Gap
- AgNb0.35Ta0.65O3: 3.0 eV
- TaFeSb: 0.53 eV
- Ta2Al: 0 eV
- BaTa2O6: 4.1 eV
- LiNb0.55Ta0.45O3: 3.97 eV
- Tb4O4Se3: 1.38 eV